CsPbCO₃F has a 4.15 eV band gap. BaCuTeF's band gap is around 2.3 eV. MgF₂ is characterized by a band gap of approximately 12.2 eV. KF is an insulator. Its band gap is around 10.8 eV.